Band gap
- CdSnO3: 3.0 eV
- BaTaO2N: 1.8 eV
- KTiAsO5: 3.29 eV
- KY(WO4)2: 4.3 eV
- Lu0.5Er0.5VO4: 3.68 eV
- LiNb0.3Ta0.7O3: 4.09 eV
- Cu6Si6O18: 3.52 eV
- Gd3WO6Cl3: 3.65 eV
- Bi12TiO20: 3.1 eV
- BaTi4O9: 3.7 eV